Experimental results

[experimental] KBr (Fm-3m): Wavelength of the Tl+ B absorption band (second Tl+ transition, inside the host gap) in KBr with 0.0125 mol% Tl on K sites; approximate peak position: value = 220 nm
[experimental] MoN (P-6m2, film): Lattice constant c of P63mc MoN (δ3), whose cell is doubled along a and c relative to WC-type MoN (δ1, with nitrogen stacking faults), which has c = 0.2810 nm in the same study: value = 0.56281 nm
[experimental] LiNbO3 (R3c): Wavelength of the UV absorption edge (where absorption reaches 20 cm-1) of Li-enriched LiNb0.30Ta0.70O3 (70% of Nb replaced by Ta, about 49.5 mol% Li2O): value = 303 nm
[experimental] CaF2 (Fm-3m): Wavelength of the optical absorption peak or shoulder that the H centre (a neutral fluorine interstitial) adds inside the band gap; a transition of the defect, not the host gap: value = 310 nm
[experimental] ZrCu (Pm-3m): Lattice constant a of the monoclinic Cm martensite (16-atom cell, unique axis b) formed by quenching CsCl-type CuZr: value = 0.6336 nm
[experimental] CsF (Fm-3m): Peak wavelength of the longest-wavelength component (about 1.75 eV) of the triplet absorption band assigned to the F centre (a fluorine vacancy holding one electron) in X-irradiated CsF: value = 707 nm
[experimental] NbCrN (P4/nmm): Lattice constant a after V replaces most of the Nb, down from 0.304 nm in V-free NbCrN. Measured on Z-phase precipitates in steel, whose typical formula is (Cr0.9Fe0.1)(V0.8Nb0.2)N; the V/Nb ratio varies and is not given for the measured particles: value = 0.286 nm
[experimental] KBr (Fm-3m): Wavelength of the Tl+ A absorption band (the lowest Tl+ 6s2 to 6s6p transition, inside the host gap) in KBr with 0.0125 mol% Tl on K sites; approximate peak position: value = 258 nm
[experimental] TaGaO4 (P2/c, powder): Wavelength of the Cr3+ d-d emission peak, below the host gap, in GaTaO4 with 0.08 Cr per formula unit (Cr mainly on the Ga site rather than the Ta site): value = 840.44 nm
[experimental] HgSe (F-43m, nanostructure): Wavelength of the lowest exciton absorption peak of ligand-capped colloidal HgSe nanoplatelets 3 monolayers thick; confinement across the thickness puts it in the near infrared (a shorter wavelength means a wider optical gap): value = 766 nm
[experimental] TaGaO4 (P2/c, powder): Wavelength of the Cr3+ d-d emission peak, below the host gap, in GaTaO4 with 0.04 Cr per formula unit (Cr mainly on the Ga site rather than the Ta site): value = 836.89 nm
[experimental] TiAl (P4/mmm): Basal edge a of the four-atom face-centred L1_0 cell (sqrt(2) times the primitive a) of TiAl with 13.5 at.% Zr and 44.7 at.% Al; Zr-free TiAl has 0.4000 nm: value = 0.40963 nm
[experimental] ZrCu (Pm-3m): Lattice constant b (unique axis) of the monoclinic Cm martensite (16-atom cell) formed by quenching CsCl-type CuZr: value = 0.8589 nm
[experimental] LiNbO3 (R3c): Wavelength of the higher-energy of two absorption peaks inside the band gap of Ru-doped congruent LiNbO3 (up to about 0.2 mol% Ru; approximate position): value = 370 nm
[experimental] Cu3SbS4 (I-42m, polycrystal): Lattice constant c of Cu3SbS4 after Ge doping on the Sb site: it falls from 1.0744 nm to this value across the series Cu3Sb1-yGeyS4, y from 0 to 0.1 (the constant itself, not the change; the exact y of each end value is not stated): value = 1.0719 nm
[experimental] TiAl (P4/mmm): Basal edge a of the four-atom face-centred L1_0 cell (sqrt(2) times the primitive a) of TiAl with about 11 at.% Zr and 47 at.% Al; Zr-free TiAl has 0.4000 nm: value = 0.408 nm